Measured properties

By experiment, one obtains for HgTe (F-43m) a gap (negative if inverted) of -0.3 eV. Measurements on PbSe (Fm-3m, at 4.2 K, by magneto-optical Landau-level spectroscopy, on a film) yield a gap (negative if inverted) of 0.145 eV.